Another example is CrOCl, with a forbidden gap of around 2.8 eV.

Zn0.4Mg0.6WO4's forbidden gap is around 4.76 eV.